KPb2C2O6F
Band gap: 3.9 eV

LuNiBC
Band gap: 0 eV

NbC0.5
Band gap: 0 eV

Hg(CNO)2
Band gap: 4.4 eV

ScCuCa0.05O2
Band gap: 3.93 eV

ScCuCa0.01O2
Band gap: 3.91 eV

CaZn2N2
Band gap: 1.9 eV

CaLa2Ti3O10
Band gap: 3.4 eV

Ca2CdP2
Band gap: 1.98 eV

Ca2SnS4
Band gap: 2.32 eV